What is the band gap of ZnGa6Pb5S15? It is 2.32 eV.

LiZnPS4 has a band gap of 3.38 eV.

The band gap is 2.12 eV in CsZnDyTe3, against 1.4 eV in CuAgZnSnS4.

Cu2ZnSiTe4 exhibits a band gap of 1.47 eV.

Cd0.9482Zn0.0518Te is a semiconductor with a band gap of approximately 1.54 eV.

The band gap of ZnTa2O6 is about 4.36 eV.

Take the band gap of Na2ZnGe2Se6 to be 2.36 eV.

For ZnV2O6, Eg = 2.09 eV.

ZnBi2O6 is characterized by a band gap of about 1.8 eV.